PbSeO₃
Band gap: 3.17 eV

Ho₄O₄Se₃
Band gap: 1.34 eV

Rb₂CdP₂Se₆
Band gap: 2.58 eV

Na₆ZnSe₄
Band gap: 3.0 eV